Na₆CdS₄ has a bandgap of approximately 2.92 eV.

Eg(chromium sulfur bromide (CrSBr)) = 1.5 eV.

What is the bandgap of gallium sesquisulfide (Ga₂S₃)? It is 2.84 eV.

GeSnS₃ possesses a bandgap of around 2.23 eV.

LaOBiS₂ (Eg = 1.0 eV) is a semiconductor.

DyMo₆S₈ is a metal (Eg = 0 eV).

AgBi₃S₅ exhibits a bandgap of 0.6 eV.

The bandgap in hexaindium heptasulfide amounts to 0.64 eV.

Cu0.635Ga0.62Ge0.375S2 is known to have a bandgap of 2.29 eV.

Ca₂Sb₂O₂S₃'s bandgap is 2.36 eV.